| Material | Band gap (eV) |
|---|---|
| Ga₂SeTe₂ | 1.27 |
| Ga₂Te₃ | 1.1 |
| Tl₂InGaTe₄ | 0.88 |
| Zn₃Pb₃TeP₂O₁₄ | 4.9 |
| Ca₂CdTeO₆ | 3.9 |
| PbGd₂Te₄ | 0.46 |
| AuTeI | 0.9 |
| GdTe | 0 |
| PbSe0.5Te0.5 | 0.3 |
| Sn1.03Te | 0.21 |